For Ce7Rh3, the bandgap is zero. CePt has no bandgap: it is a metal. BaCeCuS3 is characterized by a bandgap of approximately 1.8 eV. CeRhGe3 has no bandgap: it is a metal.